Experimental results

When SnS2 (P-3m1, nanostructure, berndtite-2T, hexagonal layered, UV-vis diffuse reflectance) is measured, the band gap is 2.05 eV. Researchers measured CaNbNO2 (Pnma) and found that its band gap is 2.0 eV. When AgAsS2 (C2/c, powder, diffuse reflectance absorption edge) is measured, the band gap is 1.95 eV. Researchers measured LaS0.513Se0.487F (P4/nmm, diffuse reflectance) and found that its band gap is 2.35 eV.